Laboratory data

formula, source, smallest direct gap [eV]
"Al0.452Ga0.548As (F-43m, photoluminescence peak, 293 K)", measured, 2.0
"SrTiO3 (Pm-3m, cubic perovskite, spectroscopic ellipsometry, 300 K)", measured, 3.8
"ScN (Fm-3m, spectroscopic ellipsometry)", measured, 2.2
"BaSnO3 (Pm-3m, film, 11.5 nm, perovskite, spectroscopic ellipsometry)", measured, 3.5
"ZnCu2SiS4 (Pmn21, piezoreflectance and surface photovoltage, in the basal plane)", measured, 3.3
"HfSe2 (P-3m1, 1T, reflectivity)", measured, 2.0
"CdIn2Se4 (P-42m, photocurrent spectral response in a photoelectrochemical cell)", measured, 1.7
"ZnP2 (P41212, optical spectra)", measured, 2.5
"Fe2O3 (R-3c, powder, hematite (alpha, rhombohedral), UV-Vis absorption)", measured, 2.0
"Fe0.333Ni0.667O (Fm-3m, film, UV-vis transmittance)", measured, 3.1
"SnS (Pnma, alpha-SnS, orthorhombic Pnma, spectroscopic ellipsometry, 300 K)", measured, 1.3
"CuCrO2 (R-3m, film, transmittance)", measured, 3.3
"Cu2PbGeS4 (P31, powder, diffuse reflectance)", measured, 1.8
"TlSe (I4/mcm, polarised optical measurement, along c)", measured, 1.1
"Sn0.99Ag0.01O (P4/nmm, film, UV-Vis transmission)", measured, 2.6
"GeS (Pnma, room-temperature absorption)", measured, 1.6